- Y2O3 (Ia-3, 298 to 2620 K): linear thermal expansion coefficient (measured) 9 10⁻⁶/K
- PbTiO3 (P4mm, nanostructure, tetragonal perovskite, 293 to 573 K): linear thermal expansion coefficient (measured) -6.4 10⁻⁶/K
- Mo0.9905W0.0095 (Im-3m, 298 to 373 K): linear thermal expansion coefficient (measured) 4.9 10⁻⁶/K
- Lu3Al5O12 (Ia-3d, 295 K): linear thermal expansion coefficient (measured) 6 10⁻⁶/K
- K0.983Na0.017AlSiO4 (P63, Na-poor kalsilite, 298 to 1170 K): linear thermal expansion coefficient (measured) 11.4 10⁻⁶/K
- FeSi2.33 (P4/mmm, 273 K): linear thermal expansion coefficient (measured) 8.3 10⁻⁶/K
- Ba(BO2)2 (R-3c, powder, 293 to 973 K): linear thermal expansion coefficient (measured) 13.3 10⁻⁶/K
- TaC0.98 (Fm-3m, 300 to 1200 K): linear thermal expansion coefficient (measured) 6.6 10⁻⁶/K
- KF (Fm-3m, 295 K): linear thermal expansion coefficient (measured) 31.7 10⁻⁶/K
- MgCr2O4 (Fd-3m, 295 K): linear thermal expansion coefficient (measured) 5.5 10⁻⁶/K